Band gap
- ScPt2: 0 eV
- Pt2SnU2: 0 eV
- UPt3: 0 eV
- platinum diantimonide (PtSb2): 0.1 eV
- Tl2Pt3: 0 eV
- Bi2Pt: 0 eV
- LaPt5: 0 eV
- SrPt2As2: 0 eV
- UPt2Ge2: 0 eV
- LaPt3Si: 0 eV